LaInPt is metallic, so its forbidden gap is 0 eV.

LaVO4 has a forbidden gap of 3.5 eV.

La2TiZnO6 has a forbidden gap of 3.9 eV.

La2O3 has a 6.0 eV forbidden gap.

What is the forbidden gap of LaI2? It has none, as it is a metal.

Consider LaFe0.5Mo0.5O3, which has a forbidden gap of 2.03 eV.